Measured properties

- Eu(OH)3 (P63/m): unit cell (experimental) a = 6.352 Å, c = 3.653 Å
- Fe3Ni2Se4 (C2/m): unit cell (experimental) 13.34 Å³ per atom
- Li0.01Ni0.99O (Fm-3m): unit cell (experimental) a = 4.178 Å
- Nd2ClCN3 (Cmmm, powder): unit cell (experimental) a = 13.192 Å, b = 9.4 Å, c = 3.84 Å
- Cs2Cu3Ge5O14 (P-1, 300 K): unit cell (experimental) a = 6.363 Å, b = 7.227 Å, c = 7.936 Å
- KBiHI3O10 (P-1, 293 K): unit cell (experimental) 15.04 Å³ per atom
- TiNi (P21/m): unit cell (experimental) 13.70 Å³ per atom
- Pb3SO6 (P21/m): unit cell (experimental) 16.23 Å³ per atom
- SmPO4 (P21/c): unit cell (experimental) b = 6.888 Å
- Mn2.88Sn0.12O4 (I41/amd, film): unit cell (experimental) a = 5.769 Å, c = 9.438 Å
- V2GeO4F2 (Pnma): unit cell (experimental) a = 9.336 Å, b = 8.898 Å, c = 4.912 Å, 11.33 Å³ per atom
- CuW3Cl7 (Pn-3, 293 K): unit cell (experimental) a = 12.805 Å, 23.86 Å³ per atom
- InN (P63mc): unit cell (experimental) a = 3.533 Å, c = 5.693 Å, 15.39 Å³ per atom
- U3WO17 (Cc, 296 K): unit cell (experimental) 17.48 Å³ per atom
- Cr3RhN (Pm-3m, powder): unit cell (experimental) a = 3.86 Å
- Ca7Ni(IrO6)2 (R-3c): unit cell (experimental) a = 9.272 Å, c = 11.082 Å
- Mn0.95Fe0.05NiGe (P63/mmc): unit cell (experimental) a = 4.08 Å, c = 5.39 Å
- VCu3Se4 (P-43m, powder, 295 K): unit cell (experimental) a = 5.571 Å
- CoSb2O6 (P42/mnm): unit cell (experimental) a = 4.649 Å, c = 9.276 Å, 11.14 Å³ per atom
- NaHf2VF11 (C2/m): unit cell (experimental) 14.25 Å³ per atom
- Rb4Au6S5 (P-62c): unit cell (experimental) a = 9.983 Å, c = 9.95 Å
- C12H26Cl4N2O2Pt (C2, 293 K): unit cell (experimental) 10.64 Å³ per atom
- EuGa4 (I4/mmm, BaAl4-type tetragonal, 4.5 K): unit cell (experimental) a = 4.38 Å, c = 10.63 Å
- H14PbC4S2Br4N2 (C2/c, 293 K): unit cell (experimental) 14.32 Å³ per atom
- N2H10CdC6Cl4 (P21/c, 296 K): unit cell (experimental) 12.26 Å³ per atom
- VH12C2N2OF4 (P-1, 150 K): unit cell (experimental) 8.69 Å³ per atom
- Os3C12I2O12 (P21/c): unit cell (experimental) 18.95 Å³ per atom
- CsVOF4 (Pnma): unit cell (experimental) a = 5.484 Å, b = 6.342 Å, c = 14.034 Å, 17.43 Å³ per atom
- Cu3As (P-3c1): unit cell (experimental) a = 7.143 Å, c = 7.324 Å, 13.48 Å³ per atom
- ScAgAl (P63/mmc): unit cell (experimental) a = 5.402 Å
- TbRhIn5 (P4/mmm, powder, tetragonal HoCoGa5-type, 300 K): unit cell (experimental) a = 4.598 Å, c = 7.417 Å
- CaNa(ReO4)3 (P63/m, ThCd[MoO4]3 type, hexagonal, 293 K): unit cell (experimental) a = 9.917 Å, c = 6.365 Å